Experimental results

TiAl (P4/mmm): Maximum solid solubility of Si in gamma-TiAl in equilibrium with Ti5Si3: about 0.5 at% of all atoms, independent of annealing temperature from 800 to 1200 °C; Si beyond this forms Ti5Si3 by measurement -> value 0.5 at% Si